E_g(YTaN2O) = 2.1 eV.

Take the gap of KTaN2 to be about 2.5 eV.

What is the gap of SnTaS2? It has none, as it is a metal.

RbTaN2 is a semiconductor whose gap is around 2.5 eV.

The accepted value for the gap of TaCuS3 is 1.24 eV.

TaFe2 is a metal (E_g = 0 eV).

Consider Sr2TaInO6, which has a gap of about 3.84 eV.

CsTaGeS5 is characterized by a gap of around 1.99 eV.

RbTaGeS5 is characterized by a gap of 1.92 eV.

TaSSe is metallic, so its gap is 0 eV.